Cd0.89Mn0.11Te's bandgap is 1.75 eV. ZnTe is a semiconductor. Its bandgap is around 2.26 eV. CdTe (Eg = 1.48 eV) is a semiconductor. Tl₄PbTe₃ is known to have a bandgap of 0.19 eV. The bandgap of ZnS0.5Te0.5 (2.36 eV) is narrower than that of CsAgTeS₃ (2.4 eV). Ce₂TeO₂ is a semiconductor with a bandgap of 2.1 eV. The bandgap is 2.03 eV in Hg₂TeBr₃, against 1.78 eV in CsCdInTe₃. NaSbTe₂'s bandgap is 0.47 eV.